formula, source, band gap [eV]
"ZrS2 (P-3m1, 1T)", lab-measured, 1.7
"CdSe (P63mc, wavelength-modulated reflectivity, 8 K)", lab-measured, 1.8